SnO2 (P42/mnm, nanostructure, modified fluorite-type (cubic)): CaCl2-type to cubic fluorite-type, onset on compression | experimental | value 22.4 GPa